formula & method & unit cell \\
\hline
Ca10P6SeO24 (P-3) & experiment & a = 9.501 Å, c = 6.841 Å, 13.04 Å³ per atom \\